Experiments find that Fe5Co4Ni (Im-3m) has a unit cell of a = 2.854 Å. Experiments find that C3H3O2N2 (P21/c, 293 K) has a unit cell of 10.47 Å³ per atom. Experiments find that RbLiZn2O3 (P42/mnm) has a unit cell of a = 10.338 Å, c = 3.428 Å, 13.08 Å³ per atom. Experiments find that C11H4F3NO4S (P-1, 200 K) has a unit cell of c = 14.316 Å. Experiment gives TiNbS4 (P-3m1) a unit cell of a = 3.386 Å, c = 5.779 Å. Experiment gives CoCl2 (R-3m) a unit cell of a = 3.553 Å, c = 17.359 Å, 21.09 Å³ per atom. Experiments find that HfGaNi2 (Fm-3m) has a unit cell of a = 6.045 Å, 13.81 Å³ per atom. Experiments find that La3Te4 (I-43d) has a unit cell of a = 9.619 Å, 31.79 Å³ per atom. Experiments find that Ba3SrTa2O9 (P63/mmc) has a unit cell of a = 6.079 Å, c = 15.32 Å, 16.34 Å³ per atom. Experiments find that CuH2PbSO6 (P21/m) has a unit cell of 11.35 Å³ per atom. Experiment gives Sm2AlNO3 (I4mm, powder, 295 K) a unit cell of a = 3.674 Å, c = 12.404 Å. Experiment gives Ce3Zn22 (I41/amd) a unit cell of a = 8.94 Å, c = 21.33 Å, 17.05 Å³ per atom. Experiments find that SrGa4 (I4/mmm) has a unit cell of a = 4.44 Å, c = 10.75 Å, 21.19 Å³ per atom. Experiment gives Na3TaF8 (C2/c) a unit cell of 12.42 Å³ per atom. Experiment gives ThPt2B2C (I4/mmm, polycrystal) a unit cell of a = 3.83 Å, c = 10.86 Å. Experiments find that Li5ReO6 (C2/m, powder, 10 K) has a unit cell of a = 5.043 Å, b = 8.706 Å, c = 5.007 Å.